AgMo6Se8 is a metal, with no gap. Ba2GaSe4 is characterized by a gap of approximately 1.63 eV. CuGa3Se5 is a semiconductor whose gap is 1.82 eV. Nd4Se3O4 possesses a gap of about 1.87 eV.